Laboratory data

Nb3Al (Pm-3n): Drop in the superconducting transition temperature of Nb3Al for each 1% of Zr substituted for Nb on the A15 chain sites (positive means Tc falls) by measurement -> value 0.6 K per 1% Zr